Experiment gives SrTl2 (P63/mmc, powder) a unit cell of a = 5.074 Å, c = 8.217 Å.
Experiments find that Zn0.99Rh0.01O (P63mc, nanostructure) has a unit cell of c = 5.208 Å.